{"formula": "ScZnPd (Cmcm)", "source": "measured", "unit cell": "a = 4.295 Å, b = 9.077 Å, c = 5.279 Å"}